Table 1. Bandgap of some solids
Material	$E_g$ (eV)
Rb2SnBr3Cl3	3.14
UCuSn	0
ZrSnS3	1.16
Cu2BaSnSe2S2	1.63
IrSn2	0
Sn3Se5S	1.41